Lead bismuth niobate (PbBi2Nb2O9) has a 2.88 eV forbidden gap. Pb9Sb22S42 is known to have a forbidden gap of 1.48 eV. Consider red lead, which has a forbidden gap of approximately 2.14 eV. The conduction band of KPb2Br5 lies 4.12 eV above its valence band.